composition, source, value [cm-1]
"Bi2Se3 (R-3m, nanostructure, 2 layers): Frequency of the lowest interlayer breathing mode (layers moving along c) in a Bi2Se3 sheet 2 quintuple layers thick; it rises as the sheet gets thinner and is absent in the bulk", measured, 20.7
TiO2 (P42/mnm): Frequency of the O-H stretching local vibrational mode introduced by interstitial hydrogen in rutile, measured, 3280
"ZrS3 (P21/m): Raman wavenumber of the Ag(3) mode with all Zr replaced by Ti (x = 1, TiS3); it rises nearly linearly with x in Zr1-xTixS3 from 154 cm-1 in ZrS3", measured, 179
"ScN (Fm-3m, film): Position of the lower of two disorder-activated optical Raman peaks (local modes at the Ti and Sc sites, not zone-centre phonons) of rocksalt Sc0.12Ti0.88N (88% of Sc replaced by Ti); it rises with Ti content, from about 480 cm-1 at 19% Ti", measured, 560
"BaLiF3 (Pm-3m): Peak energy of the Co2+ d-d absorption band from the high-spin 4T1(F) ground state up to 4T2(F), in BaLiF3 with 0.44 mol% Co presumed on the Li site", measured, 8264
"GaS (R-3m, 3-layer polytype, film): Frequency of the highest A1g Raman mode of GaS in the layered hexagonal 2H phase (P63/mmc), against 362 ± 1 cm-1 in the rhombohedral R-3m phase; the change of phase leaves it the same within error", measured, 363
"GaSb (F-43m, film, 300 K): frequency of the Bi-induced Raman peak assigned to Ga-Bi vibrations (unresolved LO and TO), with 5.8 to 10.6% of Sb replaced by Bi", measured, 185
"GaN (P63mc, wurtzite): phonon deformation potential a of E2(high)", measured, -850